| Compound | Energy gap (eV) |
|---|---|
| SrAlSiH | 0.63 |
| aluminum trihydride | 3.72 |
| GdBrH₂ | 2.66 |
| NaH₃(SeO₃)₂ | 4.95 |